Measured properties

composition & method & value [mole fraction NaCl] \\
\hline
NaCl (Fm-3m): Approximate NaCl mole fraction (the consolute composition, K fraction x about 0.36) near which the thermal expansion coefficient of single-phase Na1-xKxCl passes through a maximum that exceeds the values of both NaCl and KCl; four intermediate compositions were measured & experiment & 0.64 \\